What is the gap of Na2ZnSe2? It is 2.9 eV.

The accepted value for the gap of Na2GeSe3 is 2.6 eV.

The conduction band of NaGe3P3 lies approximately 2.06 eV above its valence band.

It takes 4.2 eV to lift an electron across the gap of Na2SnO3.

Consider Cs2NaBiCl6, which has a gap of 3.42 eV.

Consider Na4MgGe2Se6, which has a gap of 2.53 eV.

NaNO2 is characterized by a gap of approximately 3.14 eV.

Na0.3K0.7Ag2PS4 is characterized by a gap of around 2.89 eV.

The accepted value for the gap of NaSc(SeO3)2 is around 5.5 eV.

Na2ZnGe2S6 is a wide-gap material whose gap is around 3.25 eV.